Experimental results

| composition | unit cell, measured |
|---|---|
| Y1.88Er0.1Zr0.02O3 (Ia-3, doped, cubic yttria (bixbyite)) | a = 10.599 Å |
| Sr2AlCO3F5 (P21/c) | 12.85 Å³ per atom |
| C13H6Cl2N3O2 (P21/c, 293 K) | b = 15.894 Å |
| Tb26Ru8In9 (P4/mbm, polycrystal) | c = 16.087 Å |
| Ir0.5Rh0.5 (Fm-3m) | a = 3.82 Å |
| CoPH4C5NO3 (P21/c, 173 K) | 10.99 Å³ per atom |
| K2C2O5NH5S2 (P21/c, 293 K) | 12.97 Å³ per atom |
| C7H5BrO3 (P-1, 173 K) | 11.01 Å³ per atom |
| TbSi2Ag2 (I4/mmm) | a = 4.13 Å, c = 10.722 Å, 18.29 Å³ per atom |
| SrCu2GeS4 (P32) | a = 6.143 Å, c = 15.282 Å, 20.81 Å³ per atom |
| Tl2Se3O9 (P21/c, 120 K) | 15.23 Å³ per atom |
| BaTm2Te4 (Pnma) | a = 13.568 Å, b = 4.406 Å, c = 15.999 Å, 34.16 Å³ per atom |
| La2Zn17 (R-3m) | a = 9.132 Å, c = 13.334 Å, 16.89 Å³ per atom |
| BaLa2CoS5 (I4/mcm) | a = 7.918 Å, c = 13.557 Å, 23.61 Å³ per atom |
| C24H15F6O8PS8 (P-1, 270 K) | a = 7.248 Å, b = 10.268 Å, c = 10.859 Å |
| SnH12C4S2Br4O2 (P21/c) | 15.55 Å³ per atom |
| Bi9P2ClO18 (P21/c, 293 K) | 15.03 Å³ per atom |
| Sr0.4Ca0.6RuO3 (Pnma) | a = 5.519 Å, b = 7.78 Å, c = 5.487 Å |
| Ge0.952Sn0.048 (Fd-3m) | a = 5.7 Å |
| LaMg3 (Fm-3m) | a = 7.493 Å, 26.29 Å³ per atom |
| Ca11Si4SO18 (I-4m2) | a = 10.461 Å, c = 8.813 Å, 14.18 Å³ per atom |
| Ti0.858Al1.128Ni0.016 (P4/mmm) | c = 4.077 Å |
| AlCr2B2 (Cmmm, powder) | a = 2.939 Å, b = 11.06 Å, c = 2.971 Å |
| Na2Ga2As3 (P21/c) | a = 13.175 Å, b = 6.705 Å, c = 14.459 Å |